| Crystal | Eg (eV) |
|---|---|
| tetraindium tritelluride (In₄Te₃) | 0.48 |
| Cd0.2995Hg0.7005Te | 0.23 |
| Ce₂TeO₂ | 2.1 |
| samarium monotelluride (SmTe) | 0.63 |
| Ge₁₂Pt₄Th | 0 |
| thorium dicarbide (ThC₂) | 0 |